Table 6. Band gap of some solids
Material	$E_g$ (eV)
C16H22Br6F2N2Sn	2.58
PbSnS3	1.05
SnIn4S8	2.0
SnPbO3	2.8
ZrSnS3	1.16
SrHgSnS4	2.72